The conduction band of Zn0.9Mn0.1Ga2Se4 lies 2.34 eV above its valence band. Fe2SiSe4 is a semiconductor. Its gap is about 0.66 eV. E_g(GeSe) = 1.16 eV. Al0.66In1.34Se3 is a semiconductor. Its gap is 2.2 eV.